Cr23C6 has no band gap: it is a metal.

Chromium disilicide (CrSi2) has a 0.35 eV band gap.

Chromium trioxide (CrO3) is a semiconductor whose band gap is approximately 2.0 eV.

Chromium tribromide (CrBr3) is known to have a band gap of about 1.48 eV.

What is the band gap of Cr5Ru3? It has none, as it is a metal.

Thulium chromite (TmCrO3) has a band gap of approximately 3.29 eV.

Cadmium chromium selenide (CdCr2Se4) is a semiconductor with a band gap of approximately 1.3 eV.

E_g(chromium diantimonide (CrSb2)) = 0.16 eV.

Cadmium thiochromite has a band gap of 1.6 eV.

Take the band gap of HoFe0.5Cr0.5O3 to be 1.94 eV.